Experimental results

composition, source, unit cell
"C13H11Br2N2Sb (Cm, 120 K)", experimental, 12.23 Å³ per atom
Sn3Pt2 (P63/mmc), experimental, "a = 4.325 Å, c = 12.934 Å"
"Ca3Cd8Pt4 (Fm-3m, 293 K)", experimental, "a = 13.51 Å, 20.55 Å³ per atom"
ErAgSn (P63mc), experimental, "a = 4.663 Å, c = 7.29 Å"
"Ba3LaRu2O9 (P63/mmc, 6-layer polytype, powder, 1.5 K)", experimental, "a = 5.951 Å, c = 15.009 Å"
PuPd (Pnma), experimental, "a = 7.036 Å, b = 4.55 Å, c = 5.663 Å, 22.66 Å³ per atom"
Sn0.724Pd2.672Ag0.604 (Pm-3m), experimental, a = 3.982 Å
DyZnPO (R-3m), experimental, c = 30.324 Å
"CoH8C4(NO2)2 (C2/m, 120 K)", experimental, "a = 7.648 Å, b = 8.299 Å, c = 5.494 Å"
"RbZn4P3 (P4/mmm, 200 K)", experimental, "a = 4.059 Å, c = 10.069 Å, 20.74 Å³ per atom"
CdAg (Pm-3m), experimental, "a = 3.33 Å, 18.46 Å³ per atom"
"K3PH14O11 (P21, 100 K)", experimental, 10.09 Å³ per atom
"Mg2Si (Fm-3m, powder, 295 K)", experimental, a = 6.353 Å
Ta9Co2S6 (P-62m), experimental, "a = 10.244 Å, c = 6.574 Å, 17.57 Å³ per atom"
CoP2H13C2NO9 (P21/c), experimental, 8.95 Å³ per atom
FeHO2 (Cmc21), experimental, "a = 3.08 Å, b = 12.5 Å, c = 3.87 Å, 9.31 Å³ per atom"